Take the band gap of K₂La₂Ti₃O₁₀ to be about 3.6 eV. The accepted value for the band gap of K₇TaAs₄ is around 1.8 eV. With a band gap of 0.9 eV, KSb is a semiconductor. Take the band gap of K₃Rb₃Zn₄Sn₃Se₁₃ to be approximately 2.6 eV. KNb₃O₈ is a wide-gap material whose band gap is approximately 3.7 eV. The band gap of KBa₂Ta₃O₁₀ (3.5 eV) is narrower than that of KPb₂Cl₅ (4.79 eV). The accepted value for the band gap of K₄Hf₃Se₁₄ is about 2.02 eV. With a band gap of around 1.38 eV, K₂TeI₆ is a semiconductor. KYGeS₄ (E_g = 3.15 eV) is a wide-gap material.